Ge₁₀Ir₄Lu₅
Bandgap: 0 eV

CuLa₃GeS₇
Bandgap: 2.57 eV

Sr₂GeGa₂S₆O
Bandgap: 3.15 eV

BaHgGeSe₄
Bandgap: 2.49 eV

Ce(AgGe)₂
Bandgap: 0 eV

BaPt₄Ge₁₂
Bandgap: 0 eV

SrAlGe
Bandgap: 0 eV

ZnEuGeS₄
Bandgap: 2.26 eV

AgLa₃GeS₇
Bandgap: 2.5 eV

Ag₂In₂GeSe₆
Bandgap: 1.55 eV